AgPbBiTe3
Bandgap: 0.28 eV

tricesium bismuthide
Bandgap: 0.5 eV

Bi2ZnOB2O6
Bandgap: 3.03 eV

LaBiFe2O6
Bandgap: 2.17 eV